Some typical values of the band gap are 0 eV for Sc3CoC4 and 3.94 eV for ScV0.3P0.7O4.